[experimental] CoCO3 (R-3c): unit cell = a = 4.662 Å, c = 14.963 Å, 9.39 Å³ per atom
[experimental] BaTi0.92Co0.08O3 (P4mm, doped, tetragonal perovskite, 300 K): unit cell = a = 3.99 Å